The band gap in Cu3BiS3 amounts to 1.2 eV. ScCuS2's band gap is 2.05 eV. Sr0.95Ti0.995Cu0.005O3 possesses a band gap of around 3.3 eV. Cu3Cd2In3S8 is known to have a band gap of 1.43 eV. Cu2S (chalcocite) has a wider band gap (1.2 eV) than Cu3SbSe4 (0.31 eV). Consider Ag3CuS2, which has a band gap of 1.05 eV. SrCuO2 has a band gap of 1.42 eV. CsCu5S3 exhibits a band gap of about 1.41 eV. Cu3AsSe4 (I-42m)'s band gap is 0.88 eV.